LaRhO3's band gap is 1.6 eV. The band gap of BaRh2P2 is 0 eV, as it is metallic. What is the band gap of LuRh5? It has none, as it is a metal. Sc6RhTe2 is metallic, so its band gap is 0 eV. NpRh2Sn has no band gap: it is a metal. Y2Rh3Sn5 has no band gap: it is a metal. For RhTh, the band gap is zero. Sc3Rh is a metallic conductor, and has no band gap. The band gap in RhSeCl amounts to 1.4 eV. The band gap of CeRh3B2 is 0 eV, as it is metallic.